Band-gap energy
- ScV0.4P0.6O4: 3.61 eV
- aluminum phosphate (AlPO4): 8.1 eV
- BaPS3: 4.3 eV
- InAs0.81P0.19: 0.56 eV